Another example is Ba3Y4O9, with a band gap of about 5.59 eV.

Vanadyl molybdate exhibits a band gap of around 1.6 eV.